Band gap
- Cs3Sb0.48Bi1.52Cl9: 2.88 eV
- LiTa3(Bi2O7)2: 3.5 eV
- Bi3Ni: 0 eV
- PtBiSe: 0 eV
- YBi: 0 eV
- Cu3BiS3: 1.2 eV